The band gap is 0.94 eV for copper cadmium tin selenide and 6.4 eV for cadmium(II) chloride (CdCl₂).